With a bandgap of 1.41 eV, SnS0.4Se1.6 is a semiconductor. CdDy2S4's bandgap is 2.5 eV. RuS1.96 (Eg = 1.38 eV) is a semiconductor. The bandgap of CdS (wurtzite) is 2.42 eV.